Experiments find that NbAlNi2 (Fm-3m) has a superconducting temperature of 2.15 K.